Table 6. Band gap of some solids
Material	Eg (eV)
Rh4Sn13Sr3	0
Ca2SnS4	2.32
La3Sn5	0
Nb2SnO6	2.3